Band gap
- CsPbBr0.9Cl2.1: 2.72 eV
- Cs2AgTlCl6: 1.96 eV
- RhTeCl: 0.7 eV
- cobalt diselenide (CoSe2): 0 eV
- CoNb4Si: 0 eV
- Y2Co17: 0 eV
- cobalt gallate (CoGa2O4): 3.55 eV
- Co3In2S2: 0 eV
- Co(SbO3)2: 1.82 eV
- Co3Si: 0 eV